For K2Cd(SeO3)2, Eg = 4.77 eV. TlSbP2Se6 has a 1.68 eV bandgap. For Ag8SnSe6, Eg = 0.82 eV. Cs2SnP2Se6 is a semiconductor with a bandgap of about 2.06 eV.